For In3As1.989P1.011, Eg = 0.7 eV. The band gap is 1.06 eV in germanium diarsenide, against 0.7 eV in InAs0.66P0.34. As0.41P0.59 is characterized by a band gap of 0.19 eV.